formula, source, linear thermal expansion coefficient [10⁻⁶/K]
"CeRhIn5 (P4/mmm, 295 K)", measured, 15
"MnCo1.5Fe0.5O4 (Fd-3m, 323 to 1073 K)", measured, 11